PbCO3
Bandgap: 4.4 eV

Na2Ca2(CO3)3
Bandgap: 6.05 eV

La2C2I2
Bandgap: 0 eV

C (diamond)
Bandgap: 5.47 eV

C14H10
Bandgap: 3.9 eV

EuC4O4
Bandgap: 2.64 eV

C5H6IN3O2
Bandgap: 2.53 eV

NbC0.5
Bandgap: 0 eV

AgCNO
Bandgap: 4.0 eV

C30H38N2O2S2
Bandgap: 2.52 eV